Table 4. Energy gap of some solids
Material	$E_g$ (eV)
lutetium manganite (LuMnO3)	1.1
lutetium sulfide	3.18
lutetium monosilicide (LuSi)	0
LuFe2O4	0.5
Lu0.5Tm0.5VO4	3.66
lutetium sesquicarbide (Lu2C3)	0
LuRuB2	0
ZnLu2S4	3.7
lanthanum lutetium oxide	5.6
lutetium oxyorthosilicate (Lu2SiO5)	6.6